The energy gap of AgPbBiSe3 is about 0.48 eV. Ga2SeTe2 possesses an energy gap of 1.27 eV. Li2CdGeSe4's energy gap is 2.5 eV. For RhSe2, Eg = 0.6 eV. Eg(GaTe0.65Se0.35) = 1.8 eV. Another example is ZrSe2, with an energy gap of around 1.2 eV. For Ga2Se0.6Te2.4, Eg = 1.2 eV. Consider Zn0.92Cd0.08Se, which has an energy gap of 2.61 eV. For CuInS1.2Se0.8, Eg = 1.16 eV. AgBiSe2 is known to have an energy gap of 0.6 eV.